PbSnSeTe (Fm-3m, 6.6e+19 carriers per cm³, Hall, 295 K) | lab-measured | hole mobility 156.2 cm²/(V s)
PbTe (Fm-3m, Hall, 295 K) | lab-measured | hole mobility 750 cm²/(V s)
Ca(MgBi)2 (P-3m1, polycrystal, 97% dense, 1.1e+18 carriers per cm³, Hall, 295 K) | lab-measured | hole mobility 119 cm²/(V s)
CuGaS2 (I-42d, 4e+17 carriers per cm³, Hall, 295 K) | lab-measured | hole mobility 15 cm²/(V s)
CuGaO2 (R-3m, film, Hall, 295 K) | lab-measured | hole mobility 0.23 cm²/(V s)
ZnSnAs2 (I-42d, 295 K) | lab-measured | hole mobility 300 cm²/(V s)
Ge0.98Ti0.02Te (R3m, 8.1e+20 carriers per cm³, Hall, 295 K) | lab-measured | hole mobility 42.11 cm²/(V s)
SnSe (Pnma, 7.2e+17 carriers per cm³, Hall, 300 K) | lab-measured | hole mobility 156 cm²/(V s)